barium yttrium tantalate (Ba₂YTaO₆)
Band gap: 4.6 eV

Ba₄In₈Sb₁₆
Band gap: 0.1 eV

BaTeH₂(OF₂)₂
Band gap: 5.9 eV

Ba₃SnSb₂Se₈
Band gap: 0.97 eV